The valence and conduction bands of CuSe2Cl are separated by around 1.45 eV.

Zn0.12Mn0.88Ga2Se4 is a semiconductor with a bandgap of around 2.65 eV.

For KHgSbSe3, the bandgap is about 1.85 eV.

AgFeSe2 is known to have a bandgap of approximately 0.23 eV.

For SnSe, the bandgap is around 0.9 eV.

Consider ThSeO, which has a bandgap of 1.65 eV.